Band gap
- Ir4Si10Y5: 0 eV
- YMo6Se8: 0 eV
- Cu3YSe3: 0.88 eV
- Y4GaSbS9: 2.06 eV
- Y2FeC4: 0 eV
- YRu4P12: 0 eV
- Rh3Y: 0 eV
- Y2Cl3: 1.14 eV
- Y2Ti2O5S2: 1.9 eV
- YAl3(BO3)4: 7.5 eV